compound & method & formation enthalpy [kJ/mol] \\
\hline
Tl(CuTe)2 (I4/mmm, at 298 K, by electromotive force measurements) & experiment & -92.1 \\
HfNi (Cmcm, by direct synthesis calorimetry) & experiment & -96.7 \\
CsCdCl3 (P63/mmc, 6-layer polytype, powder, 298.1 K) & experiment & -873 \\
Bi2Se3 (R-3m, powder, 298 K) & experiment & -139.6 \\
GaP (F-43m, 298 K) & experiment & -100 \\
CaCr2O4 (Pnma, 298 K) & experiment & -1830 \\
In0.98Pd1.02 (Pm-3m, 300 K) & experiment & -138 \\
Co2FeGa (Fm-3m, powder, 298 K) & experiment & -103.2 \\
CdAs2 (I4122) & experiment & -23.4 \\
ScPd (Pm-3m, give or take 0.023, by direct synthesis calorimetry) & experiment & -178 \\
LiMnO2 (Pmmn, powder, 300 K) & experiment & -839.4 \\
Er0.62Yb0.38PO4 (I41/amd, 298 K) & experiment & -1962 \\
FeAs2 (Pnnm, powder) & experiment & -86 \\
AgIO3 (Pca21, at 298 K, from a thermochemical table) & experiment & -171 \\
AlN (P63mc, 298 K) & experiment & -318 \\
CuTe (Pmmn, powder, 298 K) & experiment & -23.19 \\
Y4Al23Ni6 (C2/m) & experiment & -1670 \\
Ti2Cu3 (I4/mmm) & experiment & -46.8 \\
Li3AlF6 (C2/c, 298 K) & experiment & -3384 \\
Lu5Ge3 (P63/mcm, give or take 0.023, at 298 K) & experiment & -745 \\
NH4N3 (Pmna) & experiment & 112.1 \\
KSb (P21/c, 298 K) & experiment & -83 \\
Nb5Ga3 (I4/mcm, give or take 0.018, by direct synthesis calorimetry) & experiment & -212 \\
Cu3SbSe3 (Pnma, powder, 298 K) & experiment & -164 \\